Ag2BiO3
Bandgap: 1.25 eV

Ag0.25Zn0.75
Bandgap: 0 eV